SnTaS2
Band gap: 0 eV

KSnAsS5
Band gap: 2.11 eV